Measured properties

- ZnO (P63mc, 1.6 K): Rise of the A-exciton (band-edge) energy per unit Co fraction x on the Zn site in Zn1-xCoxO at 1.6 K; positive means the gap widens (16.9 meV per 1% Co, from 3372.6 meV at x = 0; linear fit for dilute layers): value (lab-measured) 1690 meV per unit x